AlNi (Pm-3m, 613 K): Equilibrium solubility limit of Zn in B2 NiAl at 340 °C, approximate, as a percentage of all atoms (a phase-boundary composition, not an energy; the site Zn takes is not stated) | lab-measured | value 20 at.% Zn